ZnCd4Te5 is known to have a forbidden gap of approximately 1.64 eV.

ZnAs2 is a semiconductor with a forbidden gap of around 0.92 eV.

Cd0.9Zn0.1Te exhibits a forbidden gap of approximately 1.57 eV.

RbZnAgS2 exhibits a forbidden gap of 2.05 eV.